CeAuSb2 is metallic, so its bandgap is 0 eV. EuAuSb has a bandgap of 0 eV. It is a metal.